Measured properties

## LiNbO3 (R3c, trigonal ferroelectric, point group 3m, 298 K)
Experimental results
elastic constant C12: 55 GPa

## GaPO4 (P3121)
Experimental results
elastic constant C12: 21 GPa

## NbSi2 (P6222)
Experimental results
elastic constant C12: 76 GPa

## CaNdGa3O7 (P-421m, 295 K)
Experimental results
elastic constant C12: 85 GPa

## NaBrO3 (P213, 298 K)
Experimental results
elastic constant C12: 17 GPa

## NaClO3 (P213, 298 K)
Experimental results
elastic constant C12: 14 GPa

## Nb0.75Mo0.25 (Im-3m, 298 K)
Experimental results
elastic constant C12: 141 GPa

## Ag3Au (Fm-3m)
Experimental results
elastic constant C12: 104 GPa

## YNi2B2C (I4/mmm, 77 K)
Experimental results
elastic constant C12: 144 GPa

## MgO (Fm-3m, rock salt, 300 K)
Experimental results
elastic constant C12: 96 GPa

## KNO3 (Pnma, by ultrasonic pulse echo, on a single crystal)
Experimental results
elastic constant C12: 11 GPa

## AgGaSe2 (I-42d)
Experimental results
elastic constant C12: 52 GPa

## NbSi2 (P6422)
Experimental results
elastic constant C12: 76 GPa

## Ni (Fm-3m, 0 K)
Experimental results
elastic constant C12: 151 GPa

## Al (Fm-3m, face-centred cubic)
Experimental results
elastic constant C12: 61 GPa

## MnTe (F-43m)
Experimental results
elastic constant C12: 31 GPa

## Pb (Fm-3m, at room temperature, on a single crystal)
Experimental results
elastic constant C12: 42 GPa

## CdSe (P63mc)
Experimental results
elastic constant C12: 46 GPa